{"formula": "CaO (Fm-3m, 295 K): Bulk modulus of CsCl-type (B2, Pm-3m) CaO at 550 kbar (55 GPa) and room temperature, against 3.04 Mbar for rocksalt CaO at the same pressure", "source": "measured", "value [Mbar]": 2.96}